The accepted value for the band gap of Ag2MnSnS4 is about 2.0 eV. BaZnSnSe4 is a semiconductor whose band gap is around 1.88 eV. Disodium tin trioxide (Na2SnO3) is a wide-gap material. Its band gap is 4.2 eV. BaSn2S5 is a semiconductor. Its band gap is approximately 2.35 eV. How wide is the band gap in dicalcium stannide? It's 0.9 eV. Sn (white) has no band gap: it is a metal. The band gap of YbNiSn is 0 eV, as it is metallic. K2ZnSn2Se6 (E_g = 1.71 eV) is a semiconductor. Tl4Sn5S12 is known to have a band gap of 1.51 eV. What is the band gap of Ba8Sn4S15? It is about 2.31 eV.